What is the band gap of SrRu₂As₂? It has none, as it is a metal.

With a band gap of 3.75 eV, Sr₂CaTeO₆ is a wide-gap material.

Eg(SrHfO₃) = 6.1 eV.

SrSi₆N₈ has a 3.6 eV band gap.